Mn(SbO2)2
Band-gap energy: 2.65 eV

LiTa3(Bi2O7)2
Band-gap energy: 3.5 eV

Li2O2
Band-gap energy: 3.0 eV

YVO3
Band-gap energy: 1.7 eV

MnV2O6
Band-gap energy: 1.31 eV

K3WO3F3
Band-gap energy: 4.3 eV